Table 4. Energy gap of some solids
Material	Eg (eV)
In2Cu0.9AgTe4	0.89
Te2I	0.69